Values from experiment

- Fe5SiB2 (I4/mcm, polycrystal): Ferromagnetic Curie temperature of FeMn4SiB2 (Mn in place of 80% of the Fe in Fe5SiB2): value (experimental) 506 K
- Mn3Sn (P63/mmc, polycrystal): Curie temperature (ferromagnetic to paramagnetic) of Mn2.2Fe0.8Sn, with 26.7% of the Mn replaced by Fe: value (experimental) 253 K